Measured properties

[experimental] CoS2 (Pa-3): Magnetovolume coupling constant (relative volume change on ferromagnetic ordering per squared Co moment; positive means expansion): lower end of the reported range of 1e-3 to 2e-3 per muB^2: value = 1 1e-3 muB^-2